[lab-measured] Pt (Fm-3m): Slope dTm/dP of platinum's melting temperature with pressure between 50 and 100 GPa, approximate (positive: pressure raises the melting point): value = 20 K/GPa